The band gap in Cd2P3Cl amounts to about 1.87 eV.

The band gap in cesium sodium iron chloride (Cs2NaFeCl6) amounts to around 2.07 eV.